BaBrF
Band-gap energy: 8.3 eV

ScBr₃
Band-gap energy: 3.5 eV

Pb₂BO₃Br
Band-gap energy: 3.33 eV

CsPbBr2.7Cl0.3
Band-gap energy: 2.36 eV